Band-gap energy
- Cs3Bi2Br6.75Cl2.25: 2.67 eV
- GeSbBiTe4: 0.2 eV
- Bi0.3Sb1.7Te3: 0.2 eV
- bismuth cobaltate: 1.7 eV
- SrBiClO2: 3.5 eV
- Bi3O4Cl: 2.8 eV